Reported measurements

composition	unit cell (measured)
TbScSb (P4/nmm, powder, 300 K)	a = 4.31 Å, c = 8.14 Å
Mg0.951Fe0.062SiO3 (Pnma, 290 K)	c = 4.79 Å
LiC3ON7H4 (P-1, 150 K)	10.0 Å³ per atom
NaRhO2 (R-3m)	a = 3.1 Å, c = 15.53 Å, 10.7 Å³ per atom
Cs3Mo2O6F3 (P63/mmc)	a = 6.39 Å, c = 15.1 Å, 19.1 Å³ per atom
CePd2As2 (I4/mmm, powder, ThCr2Si2-type tetragonal, 300 K)	a = 4.27 Å
La2CuO4 (Cmce, powder)	a = 5.37 Å, b = 13.19 Å, c = 5.42 Å
Nb3.32Ge0.68 (Pm-3n)	a = 5.18 Å